{"formula": "PtTe2 (P-3m1, powder, 298.15 K)", "source": "measured", "formation enthalpy [kJ/mol]": -81}
{"formula": "Co2FeGa (Fm-3m, give or take 0.027, at 298 K, by direct synthesis calorimetry)", "source": "measured", "formation enthalpy [kJ/mol]": -103}